Laboratory data

| formula | value [cm-1/GPa], experimental |
|---|---|
| CdAl2S4 (I-4, 295 K): Linear pressure coefficient dω/dP at zero pressure (quadratic fit) of the highest E(TO) Raman mode, at 432.7 cm-1; positive means it stiffens under hydrostatic compression | 6.48 |
| C4H10N2O4 (P212121): Rise in wavenumber per GPa of hydrostatic pressure of the 1101 cm-1 NH3+ rocking Raman mode of L-asparagine monohydrate (one linear fit from ambient pressure to 9.9 GPa, across several reported transitions; positive = stiffening) | 0.3 |
| BP (F-43m, zinc blende): LO at Gamma, earlier measurement in methanol-ethanol medium | 4.89 |
| Cd(GaS2)2 (I-4): Zero-pressure slope dω/dP of the highest A Raman mode (361 cm-1) under hydrostatic pressure (positive: frequency rises on compression) | 3.3 |
| La2Zr2O7 (Fd-3m, powder): Pressure slope of the Raman mode at 495 cm-1 (F2g in the authors' assignment) below about 5 GPa at room temperature; positive means the frequency rises with pressure; uncertainty 0.3 | 3.2 |
| C4H10N2O4 (P212121): Rise in wavenumber per GPa of hydrostatic pressure of the 826 cm-1 CO2- out-of-plane Raman mode of L-asparagine monohydrate (linear fit below 2.1 GPa, a range that spans transitions reported at about 0.1, 0.6 and 1.3 GPa; positive = stiffening) | 7.1 |
| GdMnO3 (Pnma, powder, orthorhombic perovskite, 300 K): Ag mode at 487 cm-1, 0-20 GPa | 2.02 |
| GeO2 (P3221, powder): Pressure slope of the frequency of the 327 cm-1 Raman mode of quartz-type GeO2 (positive = stiffens under compression) | 2.1 |
| AlN (P63mc, wurtzite, 300 K): E1(LO), uniaxial compression along c (-b~) | 1.78 |
| CuBiSeO (P4/nmm, powder): Pressure coefficient of the frequency of the lower A1g Raman mode of BiCuSeO (M3, 146.2 cm-1 at ambient pressure); positive means the mode stiffens under compression | 0.59 |
| TiSe2 (P-3m1): Pressure slope of the out-of-plane A1g Raman mode (201 cm-1 at zero pressure) in the low-pressure 1T phase of TiSe2 at room temperature; positive means it stiffens under compression. First of two slopes listed for this phase (the other is 2.64 cm-1/GPa), with no fit ranges stated | 2.97 |
| Ni(HO)2 (P-3m1, powder): Linear pressure slope dω/dP of the Raman-active A1g symmetric O-H stretching mode of β-Ni(OH)2; negative means the mode softens under compression (uncertainty ±2.44 cm-1/GPa) | -6.29 |
| ZnGa2Se4 (I-4, defect chalcopyrite, 300 K): B3(TO), linear coefficient at zero pressure | 2.77 |
| HfS2 (P-3m1, 1T, 300 K): Eg, linear pressure coefficient | 2.33 |
| ZrSiO4 (I41/a, polycrystal): Hydrostatic pressure slope of the reidite Eg SiO4 stretching Raman mode at 886.4 cm-1 (ambient), linear fit above 10 GPa at room temperature; positive means stiffening under compression | 4.21 |
| CaZnF4 (I41/a, scheelite): Bg 82 cm-1, slope over 0-1.5 GPa | 1.33 |
| YMnO3 (P63cm, powder, hexagonal, 298 K): E1 mode near 310 cm-1 | 2.74 |
| Y2O3 (Ia-3, nanostructure, C-type cubic bixbyite, 300 K): Fg9 | 3.65 |
| La2O3 (P-3m1, powder): Linear pressure coefficient of the low-frequency Eg Raman mode of A-type La2O3 (104 cm-1 at zero pressure); positive means the wavenumber rises with pressure | 0.9 |
| LiNbO3 (R3c, ferroelectric): E(TO5/6), uniaxial compression along x, Z(YY)Z geometry; positive = hardening under compression | 8.17 |
| CuBiSeO (P4/nmm, powder): Pressure coefficient of the frequency of the BiCuSeO Raman mode (M5, assigned to Eg) that splits from the upper A1g peak at 18.3 GPa and is seen only from that pressure up, the crystal staying tetragonal; positive means the mode stiffens under compression | 1.94 |
| CaTiO3 (Pnma, orthorhombic perovskite, 300 K): Ag mode at 251 cm-1, linear fit 0-25 GPa | 1.97 |
| C4H10N2O4 (P212121): Rise in wavenumber per GPa of hydrostatic pressure of the 57 cm-1 Raman lattice mode of L-asparagine monohydrate (linear fit below 2.1 GPa, a range that spans transitions reported at about 0.1, 0.6 and 1.3 GPa; positive = stiffening) | 4.2 |
| InN (P63mc, film, 295 K): Linear hydrostatic pressure coefficient of the A1(TO) phonon frequency of wurtzite InN, 449 cm-1 at zero pressure (positive: stiffens on compression) | 5.3 |
| TiTe2 (P-3m1, powder, 1T, CdI2 type trigonal): Eg, 0 to about 2 GPa | 3.07 |
| In2O3 (Ia-3, powder): Initial rise of the highest observed Raman mode (Tg, 628 cm-1) with hydrostatic pressure at room temperature: linear term of a quadratic fit, data to about 30 GPa (quadratic term -0.09 cm-1/GPa^2); positive means stiffening | 6 |
| ZnO (P63mc, wurtzite, 300 K): A1 LO-TO splitting, linear coefficient | -0.36 |
| C10H8 (P21/c, 295 K): Pressure coefficient dν/dP of the intramolecular Raman mode at 389.2 cm-1 (ambient); positive = stiffens under hydrostatic pressure | 3 |
| Sb2S3 (Pnma, powder, orthorhombic Pnma, 300 K): Ag(3), linear coefficient at ambient pressure | 3.6 |
| C10H8 (P21/c, 295 K): Pressure coefficient dν/dP of the intramolecular Raman mode at 465.3 cm-1 (ambient); positive = stiffens under hydrostatic pressure | 2.4 |
| CuBiSeO (P4/nmm, powder): Pressure coefficient of the Raman mode (tentatively Eg) that splits from the upper A1g peak at 18.3 GPa, under quasi-hydrostatic compression above that pressure, not biaxial strain; positive means the frequency rises with pressure | 1.94 |
| HfS3 (P21/m, monoclinic P2_1/m, 300 K): Bg mode at 141 cm-1 | 3.34 |